Reported measurements

When Ga4Ni3 (Ia-3d) is measured, the unit cell is a = 11.411 Å, 13.27 Å³ per atom.

Researchers measured Sb2Te2Se (R-3m, powder, rhombohedral tetradymite, hexagonal setting, 300 K) and found that its unit cell is a = 4.178 Å, c = 29.896 Å.